The valence and conduction bands of Rb3Bi2Br9 are separated by 2.62 eV. The band gap of Cs2NaY0.997Ce0.003Br6 is around 6.16 eV. Pb7S2Br10 is a semiconductor. Its band gap is 2.0 eV. CsSnCl0.3Br2.7 is a semiconductor. Its band gap is about 1.87 eV.